Rhodium ditelluride is a metallic conductor, and has no band gap. The accepted value for the band gap of In8S2.82Te12.18 is 1.12 eV.